SrSi₆N₈
Band gap: 3.6 eV

MgSiAs₂
Band gap: 1.83 eV

Mg₂Si
Band gap: 0.78 eV

TiSiRu₂
Band gap: 0.24 eV

LaPtSi
Band gap: 0 eV

Tl₂SiS₃
Band gap: 2.6 eV

FeSi
Band gap: 0.06 eV

Ca₂Si
Band gap: 0.9 eV

Lu₂Si₂O₇
Band gap: 7.15 eV

PrSi
Band gap: 0 eV